Laboratory data

SrFeO3 (Pm-3m, powder): Approximate solubility limit of Cu on the Fe site of perovskite SrFe1-xCuxO3-δ fired at 1300 °C: the largest fraction x of Fe replaced by Cu before Cu-rich side phases appear (seen from x = 0.20) by measurement -> value 0.15 Cu fraction of the Fe sites